| Material | Band gap (eV) |
|---|---|
| RbCdCO3F | 5.35 |
| BiFeWO6 | 2.35 |
| FeBe2 | 0 |
| FeCr2O4 | 2.5 |
| Fe2Ge2La | 0 |
| Fe | 0 |